Measured properties

PrHSO5 (P21/c, 90 K) | experimental | unit cell 11.5 Å³ per atom
SiNi2 (P63/mmc) | experimental | unit cell a = 3.84 Å, c = 4.95 Å, 10.5 Å³ per atom
C18H20N2NiO4 (P-1, 293 K) | experimental | unit cell 9.3 Å³ per atom
SrAl2Se4 (Cccm) | experimental | unit cell a = 6.27 Å
ThOs2Si2 (I4/mmm) | experimental | unit cell a = 4.19 Å
Gd2CoMnO6 (P21/c, powder, monoclinic double perovskite, P2_1/n setting, 300 K) | experimental | unit cell a = 5.28 Å, b = 5.56 Å, c = 7.52 Å
Au (Fm-3m, nanostructure) | experimental | unit cell a = 4.08 Å
RbUF6 (C2/m, 100 K) | experimental | unit cell c = 5.73 Å